Another example is Ba₂ThCu₂S₅, with a forbidden gap of 1.86 eV.

Pt₃Th₇ is metallic, so its forbidden gap is 0 eV.

ThAsSe is a metal (Eg = 0 eV).

For thorium sesquicarbide, the forbidden gap is zero.

The forbidden gap of ThRh₃ is 0 eV, as it is metallic.

Thorium(IV) oxide (ThO₂) possesses a forbidden gap of 5.75 eV.

For Ir₅Th, the forbidden gap is zero.

ThNi₅ is a metal (Eg = 0 eV).

Pb₃Th is a metal (Eg = 0 eV).

Thorium (Th) is a metallic conductor, and has no forbidden gap.